Table 8. Bandgap of some solids
Material	E_g (eV)
In0.821Ga0.179As	0.54
ytterbium arsenide	0
As0.41P0.59	0.19
As₃Pd₅	0